Values from experiment

Cd1.45In1.1Sn0.45O4 (Fd-3m, film, optical absorption edge) by measurement -> optical gap 3.7 eV
Cs2TeBr6 (Fm-3m, powder, absorption edge) by measurement -> optical gap 1.9 eV
Cs2SnI2Cl2 (I4/mmm) by measurement -> optical gap 2.62 eV
Cs2TeBr4I2 (Fm-3m, UV-visible absorption onset, 300 K) by measurement -> optical gap 1.73 eV
PdS (P42/m, at an unstated temperature) by measurement -> optical gap 1.6 eV
BN (P-6m2, deep-UV cryogenic micro-photoluminescence of the exciton (direct and indirect excitons quasi-degenerate)) by measurement -> optical gap 6.04 eV
WSe2 (P63/mmc, monolayer, 2H monolayer, photoluminescence, 300 K) by measurement -> optical gap 1.64 eV
CsGaS3 (P21/c, at an unstated temperature, by diffuse reflectance spectroscopy, on a powder) by measurement -> optical gap 2.78 eV
CeTmS3 (Pnma, roughly, at an unstated temperature, by diffuse reflectance) by measurement -> optical gap 1.3 eV
YH3 (P63cm, at room temperature, by optical transmission, on an epitaxial film) by measurement -> optical gap 2.66 eV
PbTe0.9945I0.0055 (Fm-3m, diffuse reflectance (DRIFTS), 295 K) by measurement -> optical gap 0.36 eV